Values from experiment

composition	saturation moment per atom (measured) [μB]
Co1.1MnGa1.9 (Fm-3m, 5 K)	0.175
Zn0.92Pb0.07Cr2Se4 (Fd-3m, doped, spinel, 2 K)	0.8532
Sr2CoGe2O7 (P-421m, along c, 1.4 K)	0.275
ZnCr2Se4 (Fd-3m, spinel, 2 K)	0.8571
Fe0.6Ni0.4 (Fm-3m, 5 K)	1.673
Cr4PtGa17 (R3m, rhombohedral half-Heusler-type with breathing pyrochlore Cr lattice, 2 K)	0.04545
MnCu2SnS4 (I-42m, 1.4 K)	0.5875
GdTiO3 (Pnma)	1.2
Fe2CuGa (F-43m, polycrystal, 5 K)	0.85
Ba3Nb2CoO9 (P-3m1, powder, 0.64 K)	0.14
LuFe2O4 (R-3m, charge-ordered layered rhombohedral-derived)	0.4143
Co0.75Mn0.25 (Fm-3m)	0.5